The forbidden gap of LaBi₂ClO₄ is about 2.79 eV. With a forbidden gap of about 2.1 eV, CsSnBr₂Cl is a semiconductor. $E_g$(Cs₄CuSb₂Cl₁₂) = 1.0 eV. For CCOC (Ca₂CuO₂Cl₂), the forbidden gap is 2.04 eV. How wide is the forbidden gap in copper monochloride? It's 3.4 eV. For plumbous chloride, the forbidden gap is 4.88 eV. Cesium hexachlorohafnate's forbidden gap is approximately 5.6 eV. CsPb2Cl0.93Br4.07 is a wide-gap material with a forbidden gap of approximately 3.88 eV. CsPbBr2.7Cl0.3 is known to have a forbidden gap of about 2.36 eV. The valence and conduction bands of Cs3Sb1.48Bi0.52Cl9 are separated by about 2.83 eV.